Measured properties

composition, source, unit cell
"La0.95Sr0.05GaO3 (Pnma, 90% dense)", experimental, a = 5.492 Å
HC2N3 (Cmc21), experimental, "a = 7.536 Å, b = 4.435 Å, c = 4.03 Å"
"CsTbCdSe3 (Cmcm, 153 K)", experimental, "a = 4.261 Å, b = 15.832 Å, c = 11.11 Å, 31.23 Å³ per atom"
TbRu2PC (Cmcm), experimental, a = 3.776 Å
SiS2 (I-42d), experimental, "a = 5.42 Å, c = 8.718 Å"
CsIO2F2 (Pca21), experimental, b = 6.377 Å
LuGeRu (Pnma), experimental, "a = 6.871 Å, b = 4.259 Å, c = 7.305 Å, 17.81 Å³ per atom"
UTl3 (Pm-3m), experimental, "a = 4.688 Å, 25.76 Å³ per atom"
LaGa0.10Si0.90 (Pnma), experimental, "a = 8.401 Å, b = 4.041 Å, c = 6.085 Å"
Mn5Si2 (P41212), experimental, "a = 8.91 Å, c = 8.715 Å, 12.35 Å³ per atom"
Cu2BiPO6 (Pnma), experimental, "a = 11.776 Å, b = 5.173 Å, c = 7.79 Å, 11.86 Å³ per atom"
"KLiH2WO5 (Pbca, 293 K)", experimental, "a = 7.767 Å, b = 12.876 Å, c = 10.671 Å, 13.34 Å³ per atom"
"CaTeO4 (Pna21, 293 K)", experimental, "a = 8.063 Å, b = 6.792 Å, c = 14.786 Å, 16.87 Å³ per atom"
LaAgSeO (P4/nmm), experimental, "a = 4.125 Å, c = 9.3 Å"
"RbGdW2O8 (C2/c, 293 K)", experimental, 13.53 Å³ per atom
Cs2PtI6 (Fm-3m), experimental, "a = 11.158 Å, 38.59 Å³ per atom"